MgTiO₃
Band gap: 3.7 eV

Zn0.95Mg0.05O
Band gap: 3.26 eV

Mg₃Al₂Si₃O₁₂
Band gap: 8.7 eV

MgGeO₃
Band gap: 5.68 eV